BaPrCuS3 possesses an energy gap of about 2.1 eV. What is the energy gap of Pr3IrO7? It is approximately 0.5 eV. PrAu2Si2 is a metal, with no energy gap. PrFe4P12 is a metal (Eg = 0 eV).